How wide is the forbidden gap in Cs3Sb0.26Bi1.74Cl9? It's about 2.95 eV. The forbidden gap in dysprosium oxychloride (DyOCl) amounts to about 5.72 eV. E_g(lead fluorochloride (PbClF)) = 5.2 eV. With a forbidden gap of 0.85 eV, gadolinium sesquichloride is a semiconductor.